| Material | Band-gap energy (eV) |
|---|---|
| manganese difluoride (MnF₂) | 9.0 |
| AuMn | 0 |
| manganese monoboride (MnB) | 0 |
| Mg0.375Mn0.625GeN2 | 2.7 |
| Zn₂Mo₃O₈ | 1.9 |
| Mo₂Re | 0 |